Triniobium octabromide's band gap is 0.37 eV. Nb2Se3 is a metallic conductor, and has no band gap. For Nb3Sn2, the band gap is zero. Nb5GaSn2 has no band gap: it is a metal. What is the band gap of NbSn2? It has none, as it is a metal. How wide is the band gap in iron(II) niobate (FeNb2O6)? It's about 2.08 eV.